Pb₅(VO₄)₃Cl has a bandgap of 2.99 eV.

Another example is BiMnVO₅, with a bandgap of 1.8 eV.

Another example is GdV₂BiO₈, with a bandgap of 2.6 eV.

V₅Ge₃ is metallic, so its bandgap is 0 eV.